CsCdAuS₂ is a wide-gap material. Its band gap is around 3.06 eV.

CsAu(IO₃)₄ (E_g = 2.6 eV) is a semiconductor.

With a band gap of 2.07 eV, Cs₃Bi₂I₆Cl₃ is a semiconductor.

The valence and conduction bands of Cs₂TiI₂Br₄ are separated by about 1.38 eV.

The band gap of caesium bismuth telluride (0.1 eV) is narrower than that of CsCu₂Br₃ (3.89 eV).